Band gap
- CuRh2S4: 0 eV
- ferrous sulfide: 0.1 eV
- AgSb0.3Bi2.7S5: 0.6 eV
- zirconium trisulfide (ZrS3): 2.1 eV